CsSn2Br5
Bandgap: 3.3 eV

KInSnS4
Bandgap: 2.3 eV